The energy gap is 2.12 eV for Cs2ZnSn3Se8, 1.72 eV for Cu2BaSnSe4, 1.66 eV for HfS1.2Se0.8, 1.99 eV for ZnCd2Se3, 1.54 eV for HfS0.8Se1.2, 1.1 eV for InSbSe3, 0.22 eV for Cu2CeSe3, 1.53 eV for SnS0.8Se1.2, 0.88 eV for Cu3AsSe4 (I-42m) and 2.49 eV for BaHgGeSe4.